| Compound | Eg (eV) |
|---|---|
| Cu₂BaSiSe₄ | 2.62 |
| BaCu₃GaS₄ | 2.2 |
| BaOs₄Sb₁₂ | 0 |
| NaBa₄Ge₃S₁₀Cl | 3.49 |
| barium pyrovanadate (Ba₂V₂O₇) | 3.09 |
| barium titanium selenide | 0.2 |